Some typical values of the band-gap energy are 3.93 eV for Na2Ga2SiS6, 0 eV for lutetium monosilicide, 0 eV for UAl2Si2 and 0 eV for LaCo9Si4.